The band gap in CrVO4 amounts to 2.6 eV. The valence and conduction bands of Sr3V2O8 are separated by 3.75 eV. V5Al8 is a metal, with no band gap. VB is a metallic conductor, and has no band gap. The band gap in SrNb2V2O11 amounts to 2.01 eV. Li3VO4 is a wide-gap material whose band gap is around 3.87 eV. ScV0.2P0.8O4 possesses a band gap of 4.18 eV. For CuV2S4, the band gap is zero. VRe3 is metallic, so its band gap is 0 eV. It takes 2.66 eV to lift an electron across the band gap of DyV2BiO8.